Values from experiment

Q: What lanthanide valence has been measured for YbCu2 (Imma, at room temperature, by x-ray absorption spectroscopy, on a polycrystal)?
A: 2.2.

Task: give the experimental result for YbAl3 (Pm-3m, by x-ray absorption and emission).
Answer: lanthanide valence 2.75

Task: give the experimental result for EuCuAs (P63/mmc, at 300 K, by Mössbauer spectroscopy).
Answer: lanthanide valence 2

Task: give the experimental result for EuPtSi (P213, by Mössbauer spectroscopy).
Answer: lanthanide valence 2

Q: What lanthanide valence has been measured for Eu(MnGe)2 (I4/mmm, by Mössbauer spectroscopy)?
A: 2.

Task: give the experimental result for EuNi2P2 (I4/mmm, at 1.4 K, by Mössbauer spectroscopy).
Answer: lanthanide valence 2.5

Task: give the experimental result for CeRu2Si2 (I4/mmm, leaving out any f² contribution, at 1.8 K, by x-ray absorption spectroscopy, on a powder).
Answer: lanthanide valence 3.05

Q: What lanthanide valence has been measured for YbAl2 (Fd-3m, at 20 and 300 K, by hard x-ray photoemission, on a single crystal)?
A: 2.2.